Na0.3K0.7Ag2PS4 is a semiconductor. Its band gap is 2.89 eV.

Zinc phosphide is a semiconductor whose band gap is 1.5 eV.